With a bandgap of 2.29 eV, Pb2.8SBr1.8I1.9 is a semiconductor.

The bandgap in Cu2PbO2 amounts to approximately 1.7 eV.